The band-gap energy is 2.35 eV for Ga₄Pb₄GeS₁₂, 3.0 eV for Cu0.11Li0.89GaO2, 3.5 eV for CdGa₂O₄, 2.67 eV for CdGa₂S₂Se₂, 2.96 eV for MgGa₂Se₄ (I-4), 2.49 eV for Cu1.10Ga1.09Ge0.91S4, 2.31 eV for LiGaTe₂, 2.8 eV for AgGaGeS₄, 2.41 eV for HgGaInS₄ and 1.87 eV for CuGaS0.5Se1.5.